What is the gap of Ca? It has none, as it is a metal. The accepted value for the gap of Ca5In2Sb6 is 0.64 eV.